| Compound | E_g (eV) |
|---|---|
| KGaSnS4 | 2.1 |
| Cs2ZnSn3Se8 | 2.12 |
| La3SnGa5O14 | 4.6 |
| NaSn0.5Fe0.5S2 | 1.5 |
| ZnSnAs2 | 0.7 |
| K2Sn2S5 | 2.36 |
| CuInSnSe4 | 0.71 |
| CaSnO3 | 4.4 |
| CdSnP2 | 1.17 |
| Cu3LiSn2O6 | 2.2 |